The valence and conduction bands of HgSb₄S₈ are separated by about 1.68 eV. What is the energy gap of chromium antimonide (CrSb)? It has none, as it is a metal. Sb₂Os and In0.14Ga0.86Sb have energy gaps of 0.2 and 0.55 eV, respectively. Take the energy gap of zinc tin antimonide (ZnSnSb₂) to be 0.4 eV. Sb₂PbO₆ has an energy gap of 3.54 eV.